How wide is the forbidden gap in GaV₄Se₈? It's around 0.17 eV.

The accepted value for the forbidden gap of Ga₂SeTe₂ is 1.27 eV.

Sr₂GaO₃CuS exhibits a forbidden gap of 2.43 eV.

Consider Gd₃Ga₃Al₂O₁₂, which has a forbidden gap of 5.96 eV.

Another example is Ga0.25Al0.75As, with a forbidden gap of 2.0 eV.

The forbidden gap of gallium sesquisulfide is 2.84 eV.

For FeGa2.466Al0.534, the forbidden gap is around 0.35 eV.

Cu0.675Ga0.62Ge0.365S2 is a semiconductor whose forbidden gap is around 2.24 eV.

Sm₄GaSbS₉ has a forbidden gap of 2.23 eV.

For Li0.95Zn0.05Ge1.95Ga0.05N3, the forbidden gap is 3.81 eV.